Laboratory data

formula & method & unit cell \\
\hline
Ce3CoGe2 (Pnma) & experiment & b = 4.302 Å \\
Fe2W (P63/mmc) & experiment & a = 4.727 Å, c = 7.704 Å \\
Sb2Te3 (R-3m, powder, 295 K) & experiment & a = 4.269 Å, c = 30.465 Å \\
Ti4CrC5 (Fm-3m) & experiment & a = 4.304 Å \\
BaC6 (P63/mmc, hexagonal stage-1 graphite intercalation compound) & experiment & a = 4.302 Å, c = 10.5 Å \\
Na3H7Ru (P42/mnm) & experiment & a = 9.561 Å, c = 5.357 Å, 11.13 Å³ per atom \\
FePSSe2 (R-3) & experiment & a = 6.214 Å, c = 19.642 Å \\
Ba2InSbTe5 (Pnma, 153 K) & experiment & a = 13.782 Å, b = 4.573 Å, c = 20.184 Å \\
Fe12N5 (P-31m) & experiment & a = 9.215 Å, c = 4.344 Å, 9.40 Å³ per atom \\
Pr4Ni3O10 (P21/c, 298 K) & experiment & a = 14.028 Å \\
Rb2O3 (I-43d) & experiment & a = 9.288 Å, 20.03 Å³ per atom \\
C10H6CuN4NiS4 (P42/mmc, 298 K) & experiment & a = 6.823 Å, c = 16.143 Å, 14.45 Å³ per atom \\